Copper aluminum telluride has an energy gap of about 2.06 eV.

With an energy gap of 0.22 eV, Cd0.2945Hg0.7055Te is a narrow-gap material.

What is the energy gap of copper indium telluride? It is 0.95 eV.

PbGd2Te4 is a narrow-gap material with an energy gap of around 0.46 eV.